Band gap
- trinickel bis(orthophosphate) (Ni3(PO4)2): 4.74 eV
- NaTePO5: 3.83 eV
- ThPS: 0 eV
- lithium cobalt phosphate: 4.6 eV